formula	value (experimental) [eV]
WS2 (P63/mmc, powder): Band gap lost on going from trigonal prismatic 2H-WS2 to octahedral WS2: the 2H form has an absorption gap of about 1.5 eV, while the exfoliated-restacked octahedral form (1T', a distorted 1T with a 2a x 2a superlattice) absorbs at all frequencies and shows no gap. The value is the approximate size of the decrease	1.5
In2O3 (Ia-3, film): Approximate height of the empty Mo 4d donor level, resonant in the conduction band, above the Fermi level of degenerately Mo-doped In2O3 (a few 1e20 Mo per cm3); positive is above the Fermi level	2.3
ZnS (F-43m): Position of the deep acceptor level of substitutional Cu (Cu2+/Cu+) in ZnS, measured upward from the valence-band maximum (uncertainty 0.005 eV), dilute Cu	1.293
KZnF3 (Pm-3m): Photon energy of the zero-phonon emission line (3Γ1u excited 6s6p level to 1Γ1g ground level) of isolated Tl+ ions replacing K+ in KZnF3, below 20 K; dilute doping, amount not stated. It is a transition within the dopant, not the host's band gap or a shift of it	5.723
GaSe (P63/mmc): Shallower acceptor level in Cd-doped GaSe, as its height above the valence-band top (positive = inside the gap), from the 1.62 eV donor-to-acceptor emission that appears with Cd doping	0.13
CdO (Fm-3m, powder): Effective ionization energy of the shallow donor formed in CdO by implanted muonium, the light analogue of an isolated H atom (dilute limit, not shown to sit on an O site). Positive = energy needed to release the bound electron; the centre dissociates between 50 and 150 K	0.1
In2O3 (R-3c, nanostructure): Band gap of oxygen-deficient, hydroxylated corundum-type In2O3 nanocrystals with an XPS O-vacancy signal of 21.35 at.% (hydroxide 20.64 at.%). It is the least vacancy-rich of three samples; the gap falls to 2.88 eV as the vacancy signal rises to 30.00 at.%	3.01
YVO4 (I41/amd): Optical absorption edge of YVO4 after the transition to the scheelite type (I41/a) near 7.5 GPa, down from 3.87 eV in the zircon type (I41/amd)	2.77
Zr (P63/mmc): Migration energy (barrier for one jump) of a vacancy in hcp Zr, not resolved into basal and out-of-plane jumps	0.65
MoSe2 (P63/mmc, film, 1 layer, 77 K): Acceptor level of P substituting for Se in monolayer MoSe2: approximate height above the valence band maximum of a defect-free region of the same sheet (positive means inside the gap), at roughly 2 at.% P	0.3
ZnS (F-43m, 6 K): Optical ionisation energy of a dilute Ni impurity in ZnS at 6 K, taking Ni2+ (d8) to Ni+ (d9) with an electron from the valence band, i.e. the height of the Ni2+/Ni+ acceptor level above the valence-band top	2.458
GaCuS2 (I-42d, film): Photon energy of the Fe-induced sub-gap (intermediate-band) optical absorption in CuGa1-xFexS2 films at x = 0.075; the undoped film's direct gap is 2.43 eV	1.54